Cesium titanium bromide (Cs2TiBr6) possesses a band gap of 1.8 eV.

CsSc(SeO3)2 has a band gap of about 5.2 eV.

Cs2Sn0.25Ti0.75Br6 is a semiconductor with a band gap of around 1.81 eV.

Cs2MnP2Se6 is known to have a band gap of 2.19 eV.